Experiments find that BiOBr0.2I0.8 (P4/nmm, tetragonal layered solid solution, UV-visible diffuse reflectance) has a band gap of 1.92 eV.
Experiment gives GeS0.91Se0.09 (Pnma, diffuse reflectance) a band gap of 1.56 eV.